Laboratory data

formula & method & value [Mo fraction x in Cr1-xMoxB2] \\
\hline
B2Mo (P6/mmm, polycrystal): Approximate largest Mo fraction x that dissolves in the hexagonal Cr1-xMoxB2 solid solution when hot-pressed at 1600-1800 degC, so that about 40% or more of the Mo in MoB2 must be replaced by Cr to give the single solid solution & experiment & 0.6 \\